Forbidden gap
- BaPd(SeO₃)₂: 2.15 eV
- P₂Pd₃S₈: 2.12 eV